Measured properties

## Cu3As0.2Sb0.8S4 (I-42m)
Measured results
unit cell: a = 5.37 Å, c = 10.69 Å

## C20H14N8O5 (Fdd2, 120 K)
Measured results
unit cell: a = 33.75 Å, b = 34.17 Å, c = 3.76 Å

## Rb2PbO3 (Cmc21)
Measured results
unit cell: a = 10.84 Å, b = 7.49 Å, c = 6.01 Å, 20.3 Å³ per atom

## MgV2O4 (Fd-3m)
Measured results
unit cell: a = 8.42 Å, 10.7 Å³ per atom

## Rb2SiP4O13 (P-1)
Measured results
unit cell: 13.9 Å³ per atom

## HgSO4 (Pmn21)
Measured results
unit cell: a = 6.58 Å, b = 4.79 Å, c = 4.82 Å, 12.7 Å³ per atom

## SmCoB5O10 (P21/c)
Measured results
unit cell: 9.1 Å³ per atom

## ErFe2B2 (I4/mmm)
Measured results
unit cell: a = 3.52 Å, c = 9.39 Å, 11.6 Å³ per atom

## C9H8N2O2S (P21, 160 K)
Measured results
unit cell: 10.7 Å³ per atom

## C9SBrNF5 (P21/c, 110 K)
Measured results
unit cell: 14.1 Å³ per atom

## FeSe (P4/nmm, tetragonal P4/nmm, 300 K)
Measured results
unit cell: a = 3.77 Å, c = 5.52 Å

## UAu0.8Sb2 (P4/nmm, 295 K)
Measured results
unit cell: a = 4.36 Å, c = 9.79 Å